Experimental results

compound	value (measured) [eV]
Sn3N4 (Fd-3m, powder, 295 K): Optical band gap (absorption edge) of spinel Sn3N4 compressed to about 100 GPa, having opened continuously from 1.3 eV at ambient pressure. Measured with no pressure medium, so not strictly hydrostatic	3
GaCuSe2 (I-42d, 77 K): Bowing coefficient c of the lowest (A) exciton energy of bulk CuAl(x)Ga(1-x)Se2 crystals, in E = x E(CuAlSe2) + (1-x) E(CuGaSe2) + c x(1-x); negative c means the gap lies below the straight line between the end members	-0.28
CeO2 (Fm-3m, film): Activation enthalpy of oxygen-vacancy mobility (migration plus association) at 50-100 °C in CeO2 with 10% of Ce replaced by Pr, at oxygen deficiency δ = 0.032; the source quotes about 0.6 eV for undoped ceria	0.73
NaI (Fm-3m): Enthalpy to form one Schottky defect in NaI (a separated Na vacancy plus I vacancy); positive means it costs energy	2.27
ZnS (F-43m): Hydrostatic (volume) deformation potential dEg/dlnV of the direct E0 band gap of zinc-blende ZnS, linear fit over 0-15 GPa; negative means the gap widens as the volume shrinks (uncertainty 0.2 eV)	-5
AlSb (F-43m): Bowing parameter c of the direct (Gamma) band gap of Al(1-x)In(x)Sb at room temperature, defined by Eg = linear interpolation - c*x*(1-x), so the gap lies below the straight line between AlSb and InSb. Electroreflectance value of Isomura et al. (1974), which the quoting authors doubt because the samples had steep composition gradients	0.43
BaS (Fm-3m): Photon energy of the lowest of three partly resolved peaks in the optical absorption band that F centres (sulfur vacancies holding electrons) add below the band gap of BaS; a transition within the centre, not a level measured from a band edge	1.7
GaN (P63mc, film): Depth below the conduction band of the shallowest of four electron traps (others at 0.300, 0.410 and 0.600 eV) found in GaN after Er implantation and annealing and absent as grown; not shown to belong to isolated substitutional Er	0.188
PbSe (Fm-3m, film, 233 K): Bowing parameter of the band gap of PbSe1-xTex films against Te fraction x, at -40 C. The sign is as printed and the abstract gives no defining equation; in the usual form Eg = (1-x) Eg(PbSe) + x Eg(PbTe) - b x(1-x), a negative b puts the alloy's gap above the straight line between PbSe and PbTe	-0.096
PbClF (P4/nmm): Migration enthalpy (hopping barrier, not a formation energy) assigned to the F vacancy jumping within the fluoride layer, perpendicular to c, in undoped PbFCl; uncertainty 0.06 eV	0.66
SiC (R3m, 15-layer polytype): Lowest indirect exciton gap of hexagonal 6H-SiC (P63mc), against 2.986 eV for rhombohedral 15R-SiC (R3m) in the same table: going from 15R to 6H widens the gap by 0.037 eV. The value is the 6H gap itself, not the difference	3.023
NaBr (Fm-3m): Photon energy of the A absorption band of dilute Pb2+ dopant ions in NaBr (6s2 1S0 to 6s6p 3P1), the lowest absorption band that lead adds below the host's absorption edge; the band's own energy, not a shift; Pb amount and temperature not stated	4.08